Y₂O₂S ($E_g$ = 4.7 eV) is a wide-gap material. Take the gap of Ba₃Y₄O₉ to be about 5.59 eV. For Ru₂Y, the gap is zero. B₁₂Y is a metal, with no gap.